How wide is the band gap in BiYWO6? It's approximately 2.71 eV. Eg(U3Bi4Ni3) = 0.1 eV. Take the band gap of AgSb0.3Bi2.7S5 to be 0.6 eV. The band gap of Ag0.65Bi0.45I2 is 1.5 eV. Cs3Bi1.6Sb0.4Br9 is characterized by a band gap of around 2.52 eV. It takes about 1.55 eV to lift an electron across the band gap of Ba2BiInS5.